ZrTe5 is characterized by a band gap of approximately 0.07 eV.

The band gap of Zr2Fe is 0 eV, as it is metallic.

OsZr is a metallic conductor, and has no band gap.

Consider Fe0.17ZrSe2, which has a band gap of about 0.43 eV.

What is the band gap of Ru2Zr? It has none, as it is a metal.

What is the band gap of Zr5Sn3? It has none, as it is a metal.

The conduction band of EuZrS3 lies around 1.09 eV above its valence band.

ZrAl2 is a metal (E_g = 0 eV).

Pd2ZrIn has no band gap: it is a metal.

NiZr2 has a band gap of 0 eV. It is a metal.